E_g(RbTaGeS5) = 1.92 eV. Rb3Na(MoO4)2 has a 4.84 eV forbidden gap. Another example is RbEuAsS3, with a forbidden gap of 2.0 eV. The forbidden gap of Rb3Bi2Br9 (2.62 eV) is narrower than that of RbVO3 (3.1 eV). It takes 2.58 eV to lift an electron across the forbidden gap of Rb2CdP2Se6.